For iridium disulphide, the forbidden gap is 0.9 eV. Iridium is a metallic conductor, and has no forbidden gap. YIr₂Si₂ is metallic, so its forbidden gap is 0 eV. The forbidden gap of SrIr₂ is 0 eV, as it is metallic. Ir₃Th is a metallic conductor, and has no forbidden gap. Iridium diselenide has a 1.0 eV forbidden gap. Ge₁₀Ir₄Y₅ is metallic, so its forbidden gap is 0 eV. Lithium iridate (Li₂IrO₃) exhibits a forbidden gap of around 0.34 eV. EuIr₄In₂Ge₄ is characterized by a forbidden gap of around 0.26 eV. Pr₃IrO₇ is a semiconductor whose forbidden gap is approximately 0.5 eV.